Table 6. Gap of some solids
Material	Eg (eV)
C₁₀H₄N₄S₄	2.61
BaMg₃SiN₄	4.0
AgH₃C₄IN	2.92
Mn₃As₂H₂₆S₈N₁₀	2.46
C₁₈H₄₂Bi₂I₉N₃	2.02
YTaN₂O	2.1